The energy gap is 1.57 eV for Cu2GeS2.4Se0.6, 1.53 eV for SnS0.83Se1.17, 2.1 eV for Tl₂SiSe₃, 2.2 eV for CsSmGeSe₄, 2.53 eV for Hg₄BiSe₂Cl₅ and 0.6 eV for FeAsSe.